Table 4. Band gap of some solids
Material	Eg (eV)
SnS0.3Se0.7	0.91
U₂SnRh₂	0
EuCu₂SnSe₄	1.55
Mn₃Sn	0
SrCdSnSe₄	1.54
rubidium hexachlorostannate (Rb₂SnCl₆)	4.42
AgAlSnSe₄	1.85
Cu₂HgSnSe₄	0.17
Tl₂SnSe₃	1.3
Cu₂BaSnSeS₃	1.8